OsS₂'s bandgap is around 2.0 eV.

SnP₂S₆ is a semiconductor. Its bandgap is approximately 2.3 eV.

How wide is the bandgap in Gd₂Ti₂S₂O₅? It's around 1.88 eV.

What is the bandgap of CuSbS₂? It is approximately 1.5 eV.